TiC (Fm-3m, elastic, 295 K) by measurement -> Debye temperature 935 K
UIr3B2 (P6/mmm, calorimetric) by measurement -> Debye temperature 282 K
ThPt2B2C (I4/mmm, calorimetric) by measurement -> Debye temperature 330 K
YZn (Pm-3m, elastic) by measurement -> Debye temperature 307 K
La5AgPb3 (P63/mcm, calorimetric) by measurement -> Debye temperature 158 K
RuB2 (Pmmn, orthorhombic layered, puckered boron honeycomb, calorimetric) by measurement -> Debye temperature 720 K
CaCu3Ru4O12 (Im-3, polycrystal, calorimetric) by measurement -> Debye temperature 519 K
YNi2B2C (I4/mmm, calorimetric) by measurement -> Debye temperature 489 K
Hf (P63/mmc) by measurement -> Debye temperature 252 K
NbO2 (I41/a, elastic) by measurement -> Debye temperature 597 K
NbV (Im-3m, calorimetric) by measurement -> Debye temperature 300 K
NiBi3 (Pnma, from the low-temperature heat capacity, on a polycrystal) by measurement -> Debye temperature 128 K
Rh (Fm-3m) by measurement -> Debye temperature 480 K